K2Fe4O7 is a semiconductor. Its band gap is about 1.44 eV. FeGa2.634Al0.366 is known to have a band gap of 0.4 eV. LaBiFe2O6 is a semiconductor whose band gap is 2.17 eV. Iron tetraphosphide is known to have a band gap of 0.32 eV. Iron(II) chromite (FeCr2O4) is a semiconductor whose band gap is about 2.5 eV. How wide is the band gap in iron monosulfide? It's 0.1 eV.